Reported measurements

composition	unit cell (measured)
CuSe2O5 (C2/c, monoclinic, 6 K)	a = 12.3 Å
LiAl3 (Pm-3m, nanostructure)	a = 4.01 Å